Values from experiment

| composition | unit cell, measured |
|---|---|
| C8H12N8O5 (P-1, 265 K) | 9.00 Å³ per atom |